Energy gap
- La0.75Y0.25: 0 eV
- yttrium tetraboride (YB4): 0 eV
- yttrium sesquichloride (Y2Cl3): 1.14 eV
- Y4GaSbS9: 2.06 eV
- YOs4P12: 0 eV
- CuYO2: 3.5 eV